Laboratory data

[measured] Mo2O7Sm2 (Fd-3m, of the Mo moments, for Mo): magnetic order = ferromagnetic
[measured] CsCoO2 (C2/c, with ferromagnetic Co–Co dimers antiparallel to their neighbours, at 2 K, by neutron powder diffraction): magnetic order = antiferromagnetic
[measured] Co3B (Pnma, at 5 K, by SQUID magnetometry, on nanoparticles): magnetic order = ferromagnetic
[measured] CeCoGe3 (I4mm, tetragonal BaNiSn3 type, 2 K): magnetic order = antiferromagnetic
[measured] EuTi0.9Nb0.1O3 (I4/mcm, tetragonal perovskite): magnetic order = ferromagnetic
[measured] BaRuO3 (R-3m, from the magnetic susceptibility): magnetic order = none
[measured] Tb (P63/mmc): magnetic order = ferromagnetic
[measured] ThN (Fm-3m): magnetic order = none
[measured] CeCu3Fe4O12 (Im-3, of the Fe moments, by magnetic susceptibility and neutron diffraction, on a powder, for Fe): magnetic order = antiferromagnetic
[measured] SmSiRu (P4/nmm, of the Sm moments, by magnetic measurements, at low temperature, for Sm): magnetic order = ferromagnetic
[measured] MnSnRh2 (Fm-3m): magnetic order = ferromagnetic
[measured] Cr5S6 (P-31c, with a ferrimagnetic phase at higher temperatures, from magnetisation curves): magnetic order = antiferromagnetic
[measured] Ca3Mn1.1Ru0.9O7 (Cmc21, orthorhombic n=2 Ruddlesden-Popper, Bb21m, 10 K): magnetic order = antiferromagnetic
[measured] CoAs (Pnma, down to 1.8 K, by magnetisation and heat capacity, on a single crystal): magnetic order = none
[measured] Mn2FeWO6 (R3, at low temperature): magnetic order = antiferromagnetic
[measured] HoPtSi (Pnma, in a collinear pattern, at 1.5 K, by neutron diffraction): magnetic order = antiferromagnetic
[measured] Co3GeU2 (P63/mmc, down to 2 K, by SQUID magnetometry, on a polycrystal): magnetic order = none
[measured] Er2Ge2Mg (P4/mbm, non-collinear, with k = (1/2, 1/2, 1/4), at 3 K, by neutron diffraction): magnetic order = antiferromagnetic
[measured] Sm (R-3m, at low temperature): magnetic order = antiferromagnetic
[measured] Ga0.9Fe1.1O3 (Pna21, orthorhombic Pc21n): magnetic order = ferrimagnetic
[measured] CoPS3 (C2/m, monoclinic C2/m): magnetic order = antiferromagnetic
[measured] Co3Sn2S2 (R-3m, shandite): magnetic order = ferromagnetic
[measured] CeSi2 (I41/amd, down to 0.1 K, by heat capacity measurements): magnetic order = none
[measured] CeNi8CuGe4 (I4/mcm, tetragonal, CeNi9Ge4 type with Ni/Cu disorder): magnetic order = antiferromagnetic
[measured] DyGa (Cmcm, at 3 K, by neutron diffraction): magnetic order = ferromagnetic
[measured] DyCoSn (Pnma, of the Dy moments, in a square-modulated pattern, by neutron diffraction, on a polycrystal, at low temperature, for Dy): magnetic order = antiferromagnetic
[measured] Co2InU2 (P4/mbm): magnetic order = none
[measured] GdAl3Pd2 (P6/mmm, an incommensurate helix close to a 120° pattern, at 5 K, by resonant magnetic x-ray diffraction, on a single crystal): magnetic order = antiferromagnetic
[measured] Cu2FeSnSe4 (I-42m, down to 2 K, by magnetic susceptibility): magnetic order = antiferromagnetic